Measured properties

- Ga (Cmce, 298.15 K): standard entropy (lab-measured) 41 J/(mol K)
- Ag8GeTe6 (F-43m, 298 K): standard entropy (lab-measured) 726 J/(mol K)
- LiBr (Fm-3m, 298.15 K): standard entropy (lab-measured) 74 J/(mol K)
- BaMoO4 (I41/a, 298.15 K): standard entropy (lab-measured) 153 J/(mol K)